The valence and conduction bands of Cs₂InAgBr₆ are separated by 2.36 eV.

Consider AgInS₂ (chalcopyrite), which has a band gap of 1.9 eV.